For Li2ZnGeSe4, the bandgap is around 2.5 eV. K2Zn3S4 (Eg = 3.7 eV) is a wide-gap material. Zn has a bandgap of 0 eV. It is a metal. How wide is the bandgap in Zn0.4Mg0.6WO4? It's 4.76 eV. LaZn3P3 possesses a bandgap of approximately 0.4 eV. The bandgap in Mg0.27Zn0.73O amounts to 3.92 eV. ZnGa2Se4 is a semiconductor. Its bandgap is about 2.2 eV. It takes 2.65 eV to lift an electron across the bandgap of ZnHg3S2Cl4. Going from Sr(ZnSb)2 to Sr2ZnMoO6, the bandgap rises from 0.27 eV to 2.7 eV.